Reported measurements

formula & method & ordered moment [μB] \\
\hline
CuGaCr4S8 (Imm2, powder, orthorhombic distorted breathing pyrochlore, for Cr, 2 K) & experiment & 2.47 \\
UPtGa5 (P4/mmm, for U) & experiment & 0.24 \\
Nd2NaRuO6 (P21/c, powder, monoclinic double perovskite, for Ru, 4 K) & experiment & 1.62 \\
NpNi2 (Fd-3m, at a low temperature, for Np) & experiment & 1.2 \\
MnWO4 (P2/c, at a low temperature, by neutron powder diffraction, on a polycrystal, for Mn) & experiment & 4.6 \\
TbMn6Ge6 (P6/mmm, for Mn, 2 K) & experiment & 1.84 \\
MnNi3 (Pm-3m, roughly, for Mn) & experiment & 3.5 \\
LiFePO4 (Pnma, olivine, orthorhombic, for Fe) & experiment & 4.09 \\